K is a metal (Eg = 0 eV).

With a gap of 2.79 eV, K2Au4CdS4 is a semiconductor.